{"formula": "AlH3 (R-3c, powder, 295 K): Pressure derivative of the bulk modulus, dK/dP at zero pressure (positive: stiffens on compression), from a third-order Birch-Murnaghan fit of volume against pressure up to about 50 GPa at room temperature", "source": "measured", "value [GPa per GPa]": 3.6}